Laboratory data

- Cl (Cmce, 15 K): highest zone-centre phonon (measured) 540 cm⁻¹
- FeO (Fm-3m, rock salt): highest zone-centre phonon (measured) 320 cm⁻¹